Mo2Re has a bandgap of 0 eV. It is a metal.

Bi2Mo0.94W0.06O6 has a bandgap of about 2.56 eV.